Band gap
- BaScCuS₃: 2.06 eV
- Ba₃GeO: 0.58 eV
- BaTa₂O₆: 4.1 eV
- Ba₂SnSe₃F₂: 2.49 eV
- BaHf0.45Zr0.55S3: 1.88 eV
- Ba₃Ta₂Se₉: 1.6 eV
- CuBaSiTe₃: 1.65 eV
- Ba₂La₂Zn(WO₆)₂: 3.75 eV
- BaB₂O₄: 6.2 eV
- Ba₂FeSbS₅: 0.95 eV